According to lab measurements, ZnSb (Pbca, 300 K) has an elastic constant C23 of 31 GPa.